It takes about 1.96 eV to lift an electron across the band gap of Ga0.997B0.003Se. Thallium gallium disulfide (TlGaS2) exhibits a band gap of 2.45 eV. What is the band gap of gallium monosulfide (GaS)? It is 2.5 eV. The band gap of gallium antimonide (GaSb) is about 0.7 eV.